Reported measurements

- Ba3CoSb2O9 (P63/mmc, at 1.6 K, by electron spin resonance, on single crystals): direction of the moments (experimental) in the basal plane
- DyIr2Si2 (I4/mmm, of the Dy moments, by neutron diffraction, for Dy): direction of the moments (experimental) along c
- MnB2 (P6/mmm, but tilted about 5° out of it, below 157 K, by neutron diffraction and NMR): direction of the moments (experimental) in the basal plane
- MgV2O4 (Fd-3m, with a tilt of 8° from it, at a low temperature, by neutron diffraction, on a single crystal): direction of the moments (experimental) along [001]
- Cr2Al (I4/mmm, at 298 K, by neutron diffraction, on a powder): direction of the moments (experimental) in the basal plane
- Sr2F2Fe2OS2 (I4/mmm, at 12 to 20 K, by neutron diffraction, on a powder): direction of the moments (experimental) in the basal plane, along each Fe atom's bonds to O
- Mn(CrS2)2 (Fd-3m, for the net magnetisation, at 5 K, by magnetisation measurements, on a single crystal): direction of the moments (experimental) along [001]
- FeCr2S4 (Fd-3m, at 4.2 K, by magnetometry, on a single crystal): direction of the moments (experimental) along [001]
- CuMnO2 (C2/m, of the Mn moments, in a triclinic distortion of the monoclinic structure, for Mn): direction of the moments (experimental) mainly along the long Mn–O bonds
- Fe2As (P4/nmm, at 4 K, by torque magnetometry, on a single crystal): direction of the moments (experimental) along a